In the laboratory, CaPd2As2 (I4/mmm, powder, ThCr2Si2-type, collapsed tetragonal) shows a unit cell of a = 4.28 Å, c = 10.09 Å.
According to lab measurements, Ca2CoTeO6 (P21/c, powder, 295 K) has a unit cell of b = 5.59 Å.
According to lab measurements, CdBi2O6 (P321) has a unit cell of a = 9.36 Å, c = 4.95 Å, 13.9 Å³ per atom.
According to lab measurements, Na2H18SO9 (P4322) has a unit cell of a = 9.34 Å, c = 12.78 Å, 9.3 Å³ per atom.
In the laboratory, SrCo2Ge2 (I4/mmm) shows a unit cell of a = 4.08 Å, c = 10.65 Å.
In the laboratory, Ba2ScSbO6 (Fm-3m, powder) shows a unit cell of a = 8.2 Å.
In the laboratory, CdCO3 (R-3c, powder) shows a unit cell of a = 4.92 Å, c = 16.3 Å.
According to lab measurements, KNaAl2As2O9 (Pnma) has a unit cell of a = 8.24 Å, b = 5.52 Å, c = 17.02 Å, 12.9 Å³ per atom.